Pb3.0SBr2.6I1.5
Band gap: 2.33 eV

Pb₂GeS₄
Band gap: 2.29 eV

Cu₃GdS₃
Band gap: 1.62 eV

LiEuAsS₃
Band gap: 2.0 eV

CdCr₂S₄
Band gap: 1.6 eV

GeS
Band gap: 1.65 eV

Lu₂SO₂
Band gap: 4.48 eV

AsSBr
Band gap: 2.5 eV

RbTaGeS₅
Band gap: 1.92 eV

Ag₂CdSiS₄
Band gap: 2.56 eV